Reported measurements

Experiments find that LiTaO3 (R3c, optical absorption) has an optical gap of 4.6 eV.